| Compound | Eg (eV) |
|---|---|
| U2PtC2 | 0 |
| UAsS | 0 |
| uranium dialuminide | 0 |
| UFe2Ge2 | 0 |
| UIr2 | 0 |
| uranium mononitride | 0 |